Take the energy gap of Sr₂ScO₃CuS to be about 3.17 eV. The valence and conduction bands of BeO are separated by about 10.6 eV. Pb0.67La0.22TiO3's energy gap is about 3.26 eV. With an energy gap of about 8.3 eV, Ca₂P₂O₇ is an insulator.